Reported measurements

Measurements on CdCr2Se4 (Fd-3m, 4.5 K) yield a saturation moment per atom of 0.8443 μB.

By experiment, one obtains for Mn0.4833Fe0.4833Ga0.3333 (P63/mmc, 5 K) a saturation moment per atom of 0.9924 μB.

By experiment, one obtains for Co2TiSi (Fm-3m, L2_1 Heusler, 5 K) a saturation moment per atom of 0.49 μB.

By experiment, one obtains for AlMnNi6 (Pm-3m) a saturation moment per atom of 0.4662 μB.

By experiment, one obtains for GdCo4B (P6/mmm) a saturation moment per atom of 0.555 μB.

Measurements on TbN (Fm-3m) yield a saturation moment per atom of 4.25 μB.

By experiment, one obtains for Fe1.6Co0.4MnSi (Fm-3m, L2_1 full Heusler, 3 K) a saturation moment per atom of 0.825 μB.

By experiment, one obtains for Fe4CoPB2 (I4/mcm, tetragonal Cr5B3 type, 5 K) a saturation moment per atom of 0.8387 μB.

Measurements on Ba2FeReO6 (Fm-3m, ordered double perovskite) yield a saturation moment per atom of 0.3 μB.

Measurements on Fe0.75Pt0.25 (Pm-3m) yield a saturation moment per atom of 2.15 μB.

By experiment, one obtains for URhAl (P-62m, 2 K) a saturation moment per atom of 0.35 μB.

Measurements on ZnFe3N (Pm-3m, 5 K) yield a saturation moment per atom of 0.9576 μB.